Samarium cuprate (Sm₂CuO₄) has a 1.2 eV band gap.

SmCo₉Si₄ has no band gap: it is a metal.